The band gap of LuCoC2 is 0 eV, as it is metallic. What is the band gap of CoHf2? It has none, as it is a metal.